Nb₃Te₄
Bandgap: 0 eV

MnCd₄Te₅
Bandgap: 1.72 eV

SnSe0.7Te0.3
Bandgap: 0.64 eV

Nb₃Te
Bandgap: 0 eV

copper(I) telluride (Cu₂Te)
Bandgap: 1.04 eV

CuBaSiTe₃
Bandgap: 1.65 eV